Band gap
- Cu6PS5Cl: 2.22 eV
- P (black): 0.3 eV
- GaP: 2.26 eV
- MnP4 (C2/c): 0.28 eV